For RhSi3Th, the band gap is zero. The band gap of ThP is 0 eV, as it is metallic. Another example is Ba2ThS6, with a band gap of about 2.46 eV. ThO2 exhibits a band gap of approximately 5.75 eV. For ThTl3, the band gap is zero. What is the band gap of Pt3Th7? It has none, as it is a metal.